E_g(EuZrS3) = 1.09 eV.

EuFe2P2 is a metal (E_g = 0 eV).

Europium sesquioxide (Eu2O3) is characterized by a band gap of 4.3 eV.

What is the band gap of EuCuAs? It has none, as it is a metal.

EuAu5 is a metal (E_g = 0 eV).

EuIr4In2Ge4 is a narrow-gap material with a band gap of approximately 0.26 eV.